NdMo₆Se₈ is a metal, with no band gap.

Take the band gap of Nd₄Se₃O₄ to be around 1.87 eV.

Al₂Se₃ is known to have a band gap of 3.1 eV.

AgInSnSe₄ (Eg = 0.94 eV) is a semiconductor.

The conduction band of Cs₂Ga₂Se₅ lies approximately 2.08 eV above its valence band.

The valence and conduction bands of CdSe are separated by 1.74 eV.

How wide is the band gap in Tl₄SnSe₄? It's 1.5 eV.

Going from C₄H₁₉Cs₁₉Hg₇N₄Se₁₉ to CsSc(SeO₃)₂, the band gap rises from 2.1 eV to 5.2 eV.

The band gap of BeSe is around 4.2 eV.